Cu1.1Al0.9Se1.9
Gap: 2.61 eV

SrScCuS3
Gap: 2.24 eV

InCuSeS
Gap: 1.2 eV

Cu4SnS4
Gap: 0.92 eV